Table 2. Gap of some solids
Material	Eg (eV)
GeS0.15Se0.85	1.21
Rb₄GeP₄Se₁₂	2.0
BeGeN₂	4.9
Sr1.31Pb0.69GeSe4	1.65
SrGeOSe₂	3.16
Ge₂Y	0
Ba₃Ir₄Ge₁₆	0
Li₂ZnGeS₄	4.07
CoGeTe	0.6
C₂₀H₆F₁₂N₂S₂	2.91